{"formula": "Nb4AlC3 (P63/mmc)", "source": "measured", "shear modulus [GPa]": 127}